Another example is Tl₂GeSe₃, with a bandgap of about 1.7 eV. Pb₂P₂Se₆ exhibits a bandgap of 1.88 eV. Take the bandgap of KSmGeSe₄ to be 2.2 eV. The bandgap is 3.2 eV in Hg₃Se₂Cl₂, against 1.45 eV in Cu2CdGeS0.8Se3.2. How wide is the bandgap in GaTe0.6Se0.4? It's 1.78 eV. The valence and conduction bands of BaGa₄Se₇ are separated by approximately 2.64 eV. What is the bandgap of SbSeI? It is approximately 1.7 eV. Sn2SbS1.5Se0.5I3 exhibits a bandgap of 1.55 eV. It takes around 1.26 eV to lift an electron across the bandgap of La₃LuSe₆.